How wide is the forbidden gap in RuSb2Te? It's 1.2 eV.

It takes 0.1 eV to lift an electron across the forbidden gap of PtSb2.

The forbidden gap of LaSbSe2O (1.0 eV) is narrower than that of SbSeBr (1.84 eV).

The forbidden gap of Sb4Cl2O5 is 3.4 eV.

With a forbidden gap of approximately 0.29 eV, Cu2.95SbSe4 is a narrow-gap material.